| Compound | $E_g$ (eV) |
|---|---|
| FeAs2 | 0.2 |
| As0.19P0.81 | 0.2 |
| NdZnAsO | 1.9 |
| NiAs | 0 |